What is the forbidden gap of Zn2NCl? It is 3.21 eV.

C16H24Br2Cl2CuN2 is a semiconductor with a forbidden gap of 2.09 eV.

The valence and conduction bands of Hg4BiS2Cl5 are separated by 2.52 eV.

Take the forbidden gap of C5H6ClN3O2 to be 2.87 eV.

SiH0.8O0.1Cl0.1 exhibits a forbidden gap of 2.53 eV.

The forbidden gap of Nb2CCl2 is 0 eV, as it is metallic.